Ga2O3 (β)'s forbidden gap is about 4.85 eV. The valence and conduction bands of Cu0.675Ga0.62Ge0.365S2 are separated by around 2.24 eV.